Another example is Cs2Sn2IBr5, with a band gap of 1.71 eV. BiBr is a narrow-gap material whose band gap is 0.22 eV. The band gap of CsPbBr2Cl is 2.57 eV. KZn2BO3Br2 exhibits a band gap of approximately 5.93 eV.